Forbidden gap
- Ni3Sn: 0 eV
- NiCr2O4: 1.8 eV